The conduction band of titanium oxyfluoride (TiOF₂) lies 2.97 eV above its valence band. Ti₂InC is a metal, with no band gap. Consider Sr₂TiO₃F₂, which has a band gap of approximately 3.36 eV. Consider bismuth pyrotitanate (Bi₂Ti₂O₇), which has a band gap of 3.0 eV. Ti₂AlC has a band gap of 0 eV. It is a metal. Titanium(IV) selenide (TiSe₂) is a narrow-gap material. Its band gap is 0.08 eV.